The band-gap energy is 2.64 eV for LiGaGe₂Se₆, 0 eV for Pd₃Bi₂Se₂, 2.44 eV for CsCuPSe₃, 2.22 eV for Hg₃Se₂Br₂, 3.2 eV for Li₅GaSe₄ and 2.25 eV for CuAlGeSe₄.